Hg3Te2UCl6's gap is 2.6 eV. C5H6ClN3O2 is a semiconductor whose gap is 2.87 eV. What is the gap of Ag6PS5Cl? It is 2.01 eV. Ce3Cl(SiS4)2 is characterized by a gap of 2.77 eV. Cs2NaVCl6 is a semiconductor. Its gap is 2.64 eV. What is the gap of PbClF? It is 5.2 eV. The valence and conduction bands of Cs3Bi2Br4.48Cl4.52 are separated by 2.78 eV. Cs2AgTlCl6 is characterized by a gap of 1.96 eV. BiOCl has a wider gap (3.22 eV) than CsPbBr1.8Cl1.2 (2.53 eV).